V3B2 is metallic, so its band gap is 0 eV.

For V2GeN, the band gap is zero.